Li2BaGeSe4 (Eg = 2.4 eV) is a semiconductor. Li2MnO3's band gap is about 2.17 eV.